Task: give the experimental result for BaSe2 (C2/c, powder).
Answer: unit cell a = 9.82 Å, b = 4.929 Å, c = 9.335 Å